| Crystal | $E_g$ (eV) |
|---|---|
| Na₂BaSnS₄ | 3.27 |
| gadolinium sesquisulfide (Gd₂S₃) | 2.55 |
| gallium(II) sulfide | 2.5 |
| Cu₃BiS₃ | 1.2 |
| NaLiZnS₂ | 3.41 |
| Tl₃AsS₄ | 1.8 |